CuNbO3 (monoclinic)
Bandgap: 2.0 eV

Nb2O5
Bandgap: 3.4 eV

Bi2GaNbO7
Bandgap: 2.75 eV

NbRu3
Bandgap: 0 eV

CsNbWO6
Bandgap: 3.5 eV

NdOs4Sb12
Bandgap: 0 eV

NdCoAsO
Bandgap: 0 eV

NdS
Bandgap: 0 eV

Li2Nd2Ti3O10
Bandgap: 3.65 eV

Nd2Hf2O7
Bandgap: 5.0 eV